The band gap is 2.6 eV for V2PbO6, 0 eV for VBe12, 3.06 eV for PrVO4 and 2.9 eV for Mg2YVO6.